Measured properties

Sr2FeCuSO3 (P4/nmm, powder, 300 K) was studied experimentally, and its unit cell equals a = 3.9 Å, c = 15.64 Å.
C10H7F2MnO2 (P-1, 113 K) was studied experimentally, and its unit cell equals 10.8 Å³ per atom.
As measured, AlAsO4 (P3121) is found to have a unit cell of a = 5.03 Å, c = 11.23 Å, 13.7 Å³ per atom.
As measured, FeO (Fm-3m, 298 K) is found to have a unit cell of a = 4.33 Å, 10.1 Å³ per atom.
MgCl2O10 (P42mc) was studied experimentally, and its unit cell equals a = 7.47 Å, c = 9.98 Å, 21.4 Å³ per atom.
As measured, MgH8C3N2O6 (P212121, 110 K) is found to have a unit cell of a = 7.38 Å, b = 7.9 Å, c = 13.75 Å, 10.0 Å³ per atom.
As measured, LaYbS3 (Pnma, 193 K) is found to have a unit cell of a = 16.41 Å, b = 3.98 Å, c = 21.2 Å.
RbCeSe2 (R-3m, 153 K) was studied experimentally, and its unit cell equals a = 4.39 Å, c = 23.66 Å.
RhSn4 (I41/acd, 295 K) was studied experimentally, and its unit cell equals c = 22.8 Å.
As measured, SrMn3P3O12 (Imma, 296 K) is found to have a unit cell of a = 10.24 Å, b = 13.9 Å, c = 6.62 Å, 12.4 Å³ per atom.
VNi3 (I4/mmm) was studied experimentally, and its unit cell equals a = 3.54 Å, c = 7.22 Å.
As measured, K2AgSb (C2221) is found to have a unit cell of a = 10.44 Å.
As measured, TlH2C6Cl3O (C2/c, 100 K) is found to have a unit cell of 15.6 Å³ per atom.
As measured, Ce4Se3O4 (Amm2) is found to have a unit cell of a = 8.51 Å.
Na3In(SO4)3 (R-3, powder) was studied experimentally, and its unit cell equals a = 13.97 Å, c = 8.87 Å.
As measured, NbFeSi (Pnma, powder) is found to have a unit cell of a = 6.24 Å.
As measured, Rb2Sr(CrO4)2 (R-3m, powder, 298 K) is found to have a unit cell of a = 5.75 Å, c = 21.85 Å.
As measured, C4H8O5N2 (Pnma, 270 K) is found to have a unit cell of a = 12.75 Å, b = 6.21 Å, c = 8.88 Å, 9.3 Å³ per atom.
C5H5O6N9 (P-1, 107 K) was studied experimentally, and its unit cell equals 10.6 Å³ per atom.
As measured, K3Cu5O4 (P21/c) is found to have a unit cell of 19.4 Å³ per atom.
HfC (Fm-3m) was studied experimentally, and its unit cell equals a = 4.64 Å.
As measured, Ce2PdGa12 (P4/nbm, 293 K) is found to have a unit cell of a = 6.1 Å, c = 15.55 Å.
As measured, CoV2O6 (P-1, powder, 2 K) is found to have a unit cell of c = 8.88 Å.
As measured, Sn15Os3O14 (Cm, 293 K) is found to have a unit cell of 16.9 Å³ per atom.